Table 5. Band-gap energy of some solids
Material	Eg (eV)
Sr2V2O7	2.97
Bi5O7I	2.59
La3NbO7	3.9
Sr0.98Ba0.02SnO3	3.97
NiNb2O6	2.2
Cd2GeO4	3.15